Reported measurements

Sr3Ir2O7 (Ccce) by measurement -> unit cell b = 20.917 Å
CaPb3 (Pm-3m) by measurement -> unit cell a = 4.891 Å, 29.25 Å³ per atom